What is the band gap of Sr2MnGe2OS6? It is 3.2 eV. For Na2CaV4O12, $E_g$ = 2.92 eV.